H2 (E_g = 15.0 eV) is an insulator.

EuH2 has a gap of 1.85 eV.

The accepted value for the gap of Na2FeH4C5(N2O)3 is around 2.45 eV.

C6H6's gap is 8.0 eV.